The band gap is 2.3 eV for C22H18NPCuI and 6.18 eV for CH4N2O.